Ti0.995Cu0.005O2
Band gap: 3.17 eV

Cu₂HgSnS₄
Band gap: 0.9 eV

RbCuZrSe₃
Band gap: 0.95 eV

ScCuCa0.03O2
Band gap: 3.9 eV

CsHfCuSe₃
Band gap: 1.2 eV

Cu₄SnS₄
Band gap: 0.92 eV